LaS0.108Se0.892F (E_g = 2.23 eV) is a semiconductor. What is the bandgap of FeNi2Se4? It has none, as it is a metal. Li2HgSnSe4 possesses a bandgap of 1.93 eV. The accepted value for the bandgap of BaIn2Se4 is 2.62 eV. La3LuSe6 has a bandgap of 1.26 eV. The valence and conduction bands of GeS0.63Se0.37 are separated by around 1.42 eV.